| Material | $E_g$ (eV) |
|---|---|
| EuSe | 1.8 |
| RhSe3 | 0.7 |
| Ag2In2SiSe6 | 1.68 |
| Cd0.37Zn0.63Se | 2.23 |
| Zn0.92Cd0.08Se | 2.61 |
| ZnIn2Se4 | 1.82 |
| Ge2SeS | 1.28 |
| BaGdCuSe3 | 1.96 |
| ZnSe | 2.7 |
| PdSe2 | 0.4 |